CaTl3 is metallic, so its bandgap is 0 eV.

For Bi6Tl3, the bandgap is zero.

The bandgap in thallium indium selenide amounts to 1.21 eV.

Ti0.993V0.007O2's bandgap is 3.18 eV.